Some typical values of the band gap are 2.55 eV for silver aluminium diselenide, 2.0 eV for CuSe₃Br, 1.4 eV for La₂Co₂Se₂O₃ and 1.65 eV for Sr1.3Pb0.7GeSe4.